Lithium magnesium nitride (LiMgN)'s bandgap is around 3.3 eV. What is the bandgap of trimagnesium diantimonide (Mg₃Sb₂)? It is approximately 0.82 eV. How wide is the bandgap in MgBi₂O₆? It's 1.8 eV. Magnesium tungstate (MgWO₄) is known to have a bandgap of around 4.06 eV. LaMg₆Ga₆S₁₆ has a wider bandgap (3.0 eV) than Mg2Ge0.4Si0.6 (0.75 eV).